The conduction band of Rb3AuP2Se8 lies 2.22 eV above its valence band. The conduction band of GeP lies 0.9 eV above its valence band.